For chromium antimony triselenide, the band gap is about 0.7 eV.

LaRu4Sb12 is metallic, so its band gap is 0 eV.